{"formula": "Na0.54Ca0.46Mg0.46Ti0.54Si2O6 (C2/c)", "source": "lab-measured", "bulk modulus [GPa]": 109.1}
{"formula": "Ti2InC (P63/mmc, powder, 211 MAX phase, hexagonal, 300 K)", "source": "lab-measured", "bulk modulus [GPa]": 148}
{"formula": "Sr(FeAs)2 (I4/mmm, powder, 295 K)", "source": "lab-measured", "bulk modulus [GPa]": 63.63}
{"formula": "BaCN2 (I4/mcm, powder, tetragonal, 300 K)", "source": "lab-measured", "bulk modulus [GPa]": 69}
{"formula": "Mn0.976Fe0.011Ca0.003Mg0.001CO3 (R-3c)", "source": "lab-measured", "bulk modulus [GPa]": 108.5}
{"formula": "CsPb2Br5 (I4/mcm, tetragonal layered)", "source": "lab-measured", "bulk modulus [GPa]": 11.5}
{"formula": "MnHO2 (P21/c, powder)", "source": "lab-measured", "bulk modulus [GPa]": 98}
{"formula": "NaF (Fm-3m, 298 K)", "source": "lab-measured", "bulk modulus [GPa]": 48.3}